Ga0.8In1.2Se3 is known to have a gap of approximately 2.19 eV. RbNi2Se2 is a metal, with no gap. GaSe possesses a gap of approximately 2.05 eV. InSbSe3 is a semiconductor. Its gap is around 1.1 eV.